Ba2TbNbCe0.036O6.072 (I4/m, 96% dense) was studied experimentally, and its highest zone-centre phonon equals 802 cm⁻¹. Si0.877Ge0.123 (Fd-3m, diamond cubic random alloy) was studied experimentally, and its highest zone-centre phonon equals 511 cm⁻¹. As measured, Hg0.65Cd0.35Se (F-43m) is found to have a highest zone-centre phonon of 183 cm⁻¹. Cs2P3 (Fmmm) was studied experimentally, and its highest zone-centre phonon equals 507 cm⁻¹. As measured, RbCNO (I4/mcm) is found to have a highest zone-centre phonon of 2160 cm⁻¹. P2Pd3S8 (P-3m1) was studied experimentally, and its highest zone-centre phonon equals 720 cm⁻¹. As measured, BAs (F-43m, zinc blende) is found to have a highest zone-centre phonon of 698 cm⁻¹. As measured, C4H9NO3 (P212121, 295 K) is found to have a highest zone-centre phonon of 3180 cm⁻¹. TiO2 (P42/mnm, 300 K) was studied experimentally, and its highest zone-centre phonon equals 828 cm⁻¹. As measured, Cr2S3 (R-3, nanostructure) is found to have a highest zone-centre phonon of 364 cm⁻¹. NiS (R3m) was studied experimentally, and its highest zone-centre phonon equals 370 cm⁻¹. As measured, ZnFe2O4 (Fd-3m, spinel, 300 K) is found to have a highest zone-centre phonon of 647 cm⁻¹.